Laboratory data

## Mn2VAl (Fm-3m, at 5 K, by magnetisation measurements)
Measured results
net moment: 1.94 μB per formula unit

## MnGaPt (P63/mmc, saturated by a field of about 0.5 T along c, from 2 to 50 K, by magnetometry, on a single crystal)
Measured results
net moment: 3.3 μB per formula unit

## Co2CrGa (Fm-3m, at 4.2 K, from magnetisation curves, on a quenched specimen)
Measured results
net moment: 3.01 μB per formula unit

## Th2Fe17 (R-3m, at 5 K, by SQUID magnetometry, on a powder)
Measured results
net moment: 30.4 μB per formula unit

## MnSi (P213, at 5 K, from the saturated magnetisation, on a single crystal)
Measured results
net moment: 0.4 μB per formula unit

## SrCoO3 (Pm-3m, on a bulk sample)
Measured results
net moment: 2.5 μB per formula unit

## TbMgCo4 (F-43m, nearly saturated at 9 T, at 10 K, by magnetometry, on a polycrystal)
Measured results
net moment: 2.8 μB per formula unit

## CeFe9Si4 (I4/mcm, with an Fe₃Si impurity's share subtracted, at 10 K, by magnetometry in 7 T)
Measured results
net moment: 5.7 μB per formula unit

## CeRuPO (P4/nmm, the saturation moment along c, smaller than in the basal plane, at 2 K, by magnetisation measurements, on a single crystal)
Measured results
net moment: 0.43 μB per formula unit

## UFe4P12 (Im-3, by high-field magnetisation)
Measured results
net moment: 1.3 μB per formula unit

## La2MnNiO6 (P21/c, roughly, at 5 K, from the saturation magnetisation, on a polycrystal)
Measured results
net moment: 4.95 μB per formula unit

## LaCoPO (P4/nmm, at 2 K, from Arrott plots of the magnetisation, on a powder)
Measured results
net moment: 0.33 μB per formula unit

## FeCr2S4 (Fd-3m, at 4.2 K, by magnetometry, on a single crystal)
Measured results
net moment: 1.88 μB per formula unit

## MnCu2Sn (Fm-3m)
Measured results
net moment: 4.11 μB per formula unit

## Fe3S4 (Fd-3m, at 5 K, from the saturation magnetisation, on a powder of microcrystals)
Measured results
net moment: 3.74 μB per formula unit

## Mn3As2 (C2/m, in a field of 10 kOe, at a low temperature, by magnetometry, on a powder)
Measured results
net moment: 0.99 μB per formula unit

## Mn2CoGa (F-43m, at 2 K, by magnetometry, on a single crystal)
Measured results
net moment: 2.05 μB per formula unit

## Gd3CoNi (C2/m, in a field of 70 kOe, at 5 K, by magnetisation measurements, on a polycrystal)
Measured results
net moment: 22.11 μB per formula unit

## Ba2ZnReO6 (Fm-3m, roughly, the net moment of a canted ferromagnet, at 2 K, by SQUID magnetometry, on a polycrystal)
Measured results
net moment: 0.24 μB per formula unit

## Co2VGa (Fm-3m, at 2 K, by magnetometry, on a single crystal)
Measured results
net moment: 2 μB per formula unit

## LaCo5 (P6/mmm, at 4.2 K, by magnetisation measurements)
Measured results
net moment: 8.46 μB per formula unit

## Co2MnGe (Fm-3m, at 5 K, by SQUID magnetometry, on a polycrystal)
Measured results
net moment: 4.98 μB per formula unit